Table 9. Bandgap of some solids
Material	E_g (eV)
LaGdCuO4	1.8
LaTmS3	1.6